Ru (P63/mmc): Largest Ru fraction w at which the hcp solid solution Co(1-w)Ru(w) is still ferromagnetic; alloys richer in Ru than this (less than 64 at.% Co) are not ferromagnetic | lab-measured | value 0.36 Ru atomic fraction